| Crystal | Band gap (eV) |
|---|---|
| platinum diantimonide (PtSb2) | 0.1 |
| Zr5Pt3 | 0 |
| PuPt3 | 0 |
| Pt2Y3 | 0 |
| GdPt3Si | 0 |
| InPt3 | 0 |
| SmPt3Si | 0 |
| CePt3B | 0 |
| EuGePt | 0 |
| U2Pt2In | 0 |